TiOsP is a metallic conductor, and has no band gap. Nb2P5 is metallic, so its band gap is 0 eV. LaPt3P is a metal, with no band gap. Nb3P is a metallic conductor, and has no band gap.